What is the band gap of molybdenum nickel boride? It has none, as it is a metal.

Bi₄MoWO₁₂ is a semiconductor. Its band gap is 2.59 eV.

What is the band gap of Ni₄Mo? It has none, as it is a metal.

Mo0.8Rh0.2 has no band gap: it is a metal.